What is the forbidden gap of LiMgVO4? It is about 3.43 eV. HgMg3 is a metallic conductor, and has no forbidden gap. HgMg is a metal, with no forbidden gap. What is the forbidden gap of Mg3Sb1.4Bi0.6? It is 0.27 eV. Magnesium metasilicate (MgSiO3) is characterized by a forbidden gap of 8.8 eV. Mg(ScS2)2 is characterized by a forbidden gap of approximately 3.0 eV. Take the forbidden gap of lutetium aluminum garnet (Lu3Al5O12) to be 7.0 eV. AgLu is a metal (Eg = 0 eV). With a forbidden gap of approximately 5.5 eV, lutetium sesquioxide is an insulator. La3LuSe6 is a semiconductor with a forbidden gap of about 1.26 eV.